CuYO₂ exhibits a bandgap of 3.5 eV.

The accepted value for the bandgap of Cu0.75Ag0.2InTe2 is around 0.93 eV.